Experimental results

[experimental] Al3P3H7C4N2O12F (P-1, 293 K): unit cell = 11.90 Å³ per atom
[experimental] Cr2P2O7 (C2/c, 140 K): unit cell = 11.83 Å³ per atom
[experimental] LuAl2Pd5 (I4/mmm): unit cell = c = 14.615 Å
[experimental] ZnGa2Se4 (I-42m): unit cell = a = 5.512 Å, c = 10.963 Å
[experimental] Yb8In3 (R-3c): unit cell = a = 9.545 Å, c = 54.272 Å, 32.44 Å³ per atom
[experimental] ZnC4O2N4H4 (P21/c, 293 K): unit cell = 10.32 Å³ per atom
[experimental] Ba2MnUO6 (Fm-3m): unit cell = a = 8.52 Å
[experimental] RbCO2 (P21/c): unit cell = 16.82 Å³ per atom
[experimental] Cs3Hf2P5S18 (Cc, 180 K): unit cell = 27.99 Å³ per atom
[experimental] PdS2 (Pbca): unit cell = a = 5.46 Å, b = 5.541 Å, c = 7.531 Å, 18.99 Å³ per atom
[experimental] C3Cl2O (P21/c, 100 K): unit cell = 17.01 Å³ per atom
[experimental] La3Ag0.82SnS7 (P63): unit cell = a = 10.399 Å, c = 6.016 Å
[experimental] H9C5NO2 (P21/c, 113 K): unit cell = 9.01 Å³ per atom
[experimental] CuGa0.5Al0.5O2 (Pna21): unit cell = a = 5.404 Å, b = 6.55 Å, c = 5.234 Å
[experimental] AsS7IF6 (P-1): unit cell = 21.46 Å³ per atom
[experimental] CuH4SeO5 (P212121): unit cell = a = 6.674 Å, b = 7.398 Å, c = 9.161 Å, 10.28 Å³ per atom